| Crystal | Forbidden gap (eV) |
|---|---|
| Li₂BaSiSe₄ | 2.47 |
| YCuOSe | 2.58 |
| Hf₂Se₃S | 1.35 |
| PbTe0.45Se0.35S0.2 | 0.34 |
| CuGa0.25In0.75Se2 | 1.13 |
| PbSe | 0.27 |